CuZr2 is a metallic conductor, and has no band gap.

ZrGe is metallic, so its band gap is 0 eV.

ZrNb6 is a metallic conductor, and has no band gap.

GeZr3 is a metallic conductor, and has no band gap.

How wide is the band gap in BaZrS3? It's about 1.81 eV.

ZrAl3 is a metal (E_g = 0 eV).

The accepted value for the band gap of Fe0.17ZrSe2 is about 0.43 eV.

What is the band gap of Zr3Ir? It has none, as it is a metal.

BaHf0.64Zr0.36S3 is characterized by a band gap of around 1.96 eV.

E_g(ZrS2) = 1.68 eV.